The accepted value for the bandgap of LaBiSSeO is approximately 0.5 eV.

$E_g$(Ag₂Mo₂O₇) = 2.63 eV.

Sr₂GaSbO₆ is a wide-gap material whose bandgap is 3.83 eV.

Ta0.5Hf0.5N0.5O1.5 is a semiconductor with a bandgap of about 2.27 eV.